ThTeO is a semiconductor with a band gap of 1.45 eV.

The accepted value for the band gap of Bi0.3Sb1.7Te3 is around 0.2 eV.

It takes about 1.54 eV to lift an electron across the band gap of Cd0.9482Zn0.0518Te.

PtTe is a metal, with no band gap.